Experimental results

By experiment, one obtains for Ba2ErSbO6 (Fm-3m) a unit cell of a = 8.4 Å.